SmNbO4
Band gap: 4.95 eV

Sn1.03Te
Band gap: 0.21 eV